YNiGe3 is metallic, so its band gap is 0 eV.

What is the band gap of yttrium dicarbide (YC2)? It has none, as it is a metal.

Fe3Si5Y2 is a metal, with no band gap.

The band gap of YFO (YFeO3) is approximately 2.6 eV.

The accepted value for the band gap of yttrium(III) hydride (YH3) is 2.45 eV.

Al2Y is metallic, so its band gap is 0 eV.